AsRh is a metallic conductor, and has no band gap.

Ge3Rh5 is a metallic conductor, and has no band gap.

The band gap of U2SnRh2 is 0 eV, as it is metallic.

LuRh5 is a metallic conductor, and has no band gap.

NbRh is metallic, so its band gap is 0 eV.

BiRhO3 possesses a band gap of 1.3 eV.